The band gap in PbO (tetragonal) amounts to 1.9 eV.

CsPb2Cl5 has a wider band gap (4.27 eV) than Pb2Ge(SeO3)4 (4.1 eV).

SrNi2P2 has no band gap: it is a metal.